Be2PN3 (Cmc21, powder) | measured | unit cell a = 8.461 Å, b = 4.878 Å, c = 4.569 Å
Ti6O11 (P-1) | measured | unit cell b = 7.14 Å
C9H6AuClN3PS3 (P-1, 100 K) | measured | unit cell a = 8.07 Å, b = 8.608 Å, c = 10.518 Å
CuIn0.84Zn0.16Se2 (I-42d, nanostructure) | measured | unit cell a = 5.779 Å, c = 11.54 Å
Nb7P4 (C2/m) | measured | unit cell 15.65 Å³ per atom
AgCSN (C2/c, 293 K) | measured | unit cell 18.00 Å³ per atom
Pb0.621Cd0.3Sr0.079F2 (Fm-3m) | measured | unit cell a = 5.755 Å
Mn3GaC (Pm-3m) | measured | unit cell a = 3.896 Å, 11.83 Å³ per atom
SmBi2ClO4 (P4/mmm) | measured | unit cell a = 3.887 Å, c = 8.95 Å, 16.90 Å³ per atom
C20H19F (P-1, 296 K) | measured | unit cell 9.25 Å³ per atom
LaBaZnNbO6 (Fm-3m) | measured | unit cell a = 8.086 Å
K3VS4 (Pnma) | measured | unit cell a = 9.143 Å, b = 10.59 Å, c = 9.107 Å, 27.56 Å³ per atom
H9C6SNO3 (Pna21, 173 K) | measured | unit cell a = 11.085 Å, b = 8.143 Å, c = 8.453 Å, 9.54 Å³ per atom
SmCuS2 (P21/c) | measured | unit cell 19.29 Å³ per atom
K2Si4O9 (P63/m) | measured | unit cell a = 6.612 Å, c = 9.51 Å, 12.00 Å³ per atom
CoH16C4N2Cl4 (P21/c, 173 K) | measured | unit cell 11.94 Å³ per atom
Sm3Co29Si4B10 (P4/nmm) | measured | unit cell a = 11.22 Å, c = 7.877 Å, 10.78 Å³ per atom
VS2 (P-3m1, monolayer, 1T (octahedral), phase I) | measured | unit cell a = 3.25 Å
La4Ni3O10 (P21/c, powder, monoclinic trilayer Ruddlesden-Popper, Z=2, P2_1/a setting) | measured | unit cell a = 5.408 Å, b = 5.453 Å, c = 14.255 Å
C9Fe3O9Te2 (P-1) | measured | unit cell a = 6.947 Å
Ru0.68Au0.32 (P63/mmc, nanostructure, 303 K) | measured | unit cell a = 2.763 Å, c = 4.39 Å
MnP (Pnma, orthorhombic, distorted NiAs type (Pbnm setting), Pbnm setting) | measured | unit cell a = 5.916 Å
Ge0.968Sn0.032 (Fd-3m, 52 nm, 295 K) | measured | unit cell a = 5.684 Å
Sr2ZnS3 (Pnma, powder) | measured | unit cell a = 8.458 Å, b = 4.069 Å, c = 16.401 Å
H4C4S (P21, 100 K) | measured | unit cell 11.71 Å³ per atom
Cd0.947Zn0.053O (Fm-3m, film) | measured | unit cell a = 4.669 Å
LaFeO3 (Pnma, ceramic, orthorhombic perovskite, Pnma setting, 300 K) | measured | unit cell a = 5.566 Å, b = 7.854 Å, c = 5.554 Å
NaPtF6 (R-3, 100 K) | measured | unit cell a = 5.17 Å
HoZnPO (R-3m) | measured | unit cell c = 30.249 Å
Sr(MnGe)2 (I4/mmm, powder, 295 K) | measured | unit cell a = 4.305 Å, c = 10.929 Å
In3Au10 (P63/m) | measured | unit cell a = 10.539 Å, c = 4.786 Å, 17.71 Å³ per atom
NdTaO4 (P2/c) | measured | unit cell b = 5.6 Å